| Crystal | Band gap (eV) |
|---|---|
| Na6ZnS4 | 3.47 |
| Zn4B6O13 | 5.8 |
| ZnSc2S2.8Se1.2 | 1.83 |
| ZnLa2Se4 | 1.86 |
| Ni0.5Zn0.5Fe2O4 | 2.02 |
| ZnSe | 2.7 |